The band-gap energy is 0.9 eV for AgAsSe₂, 2.5 eV for AgLa₃GeS₇, 2.49 eV for CdAg₂(PS₃)₂, 0.87 eV for silver bismuthate, 3.38 eV for silver orthomolybdate and 1.34 eV for Cu0.8Ag0.2In5S8.